| Compound | E_g (eV) |
|---|---|
| Ga2Sn2S5 | 2.14 |
| NpRh2Sn | 0 |
| Cu2ZnSn0.5Si0.5S4 | 1.7 |
| URuSn | 0 |
| SnSe | 0.9 |
| Rb2Hg3Sn2S8 | 2.4 |
| ZnSnAs2 | 0.7 |
| Sn4Se3S | 0.94 |
| K2Sn2S8 | 2.16 |
| Rb2SnBr3Cl3 | 3.14 |